$E_g$(BaCu3InS4) = 2.02 eV.

With a bandgap of around 1.51 eV, CdIn2Se4 (α) is a semiconductor.

AgInGeSe4 ($E_g$ = 1.58 eV) is a semiconductor.

Another example is CuInS0.8Se1.2, with a bandgap of around 1.09 eV.